Laboratory data

In the laboratory, Ba3Sn0.87Bi2.13Se8 (Pnma, orthorhombic Sr3GeSb2Se8-type, Pnma setting, 273 K) shows a unit cell of a = 13.125 Å, b = 4.401 Å, c = 29.823 Å.

In the laboratory, C7H7ClN2S (P-1, 100 K) shows a unit cell of 11.51 Å³ per atom.

According to lab measurements, Cu2Zn0.6Co0.4SnS4 (I-4, film) has a unit cell of a = 5.425 Å, c = 10.828 Å.

According to lab measurements, C14H18CoN2O5 (P1, 296 K) has a unit cell of 11.46 Å³ per atom.

In the laboratory, Ho2NiB4O10 (P21/c) shows a unit cell of 9.02 Å³ per atom.

According to lab measurements, Ni5P4 (P63mc, 293 K) has a unit cell of a = 6.792 Å, c = 10.992 Å, 12.20 Å³ per atom.

In the laboratory, YNiAl3 (Pnma, polycrystal) shows a unit cell of b = 4.043 Å.

In the laboratory, C7H8N2O2 (Cc, 150 K) shows a unit cell of 9.56 Å³ per atom.